Measured properties

formula	value (lab-measured) [K per at.% Ti]
AlFe3 (Fm-3m): Rise of the D03-to-B2 order-disorder transition temperature of Fe3Al per at.% of added Ti, approximate and about linear in Ti content (positive means Ti stabilises D03 order)	60